BaFe4Sb12 is a metallic conductor, and has no bandgap. The conduction band of Cs3Sb1.7Bi0.3Cl9 lies 2.85 eV above its valence band.